Cesium magnesium chloride (CsMgCl3) is an insulator. Its bandgap is 8.5 eV.

Going from CsPbBr2.1Cl0.9 to ZnHg3S2Cl4, the bandgap rises from 2.47 eV to 2.65 eV.

Ba0.999Eu0.001ClI (E_g = 6.26 eV) is an insulator.

E_g(CsPbBr0.3Cl2.7) = 2.86 eV.

Cd2P3Cl exhibits a bandgap of 1.87 eV.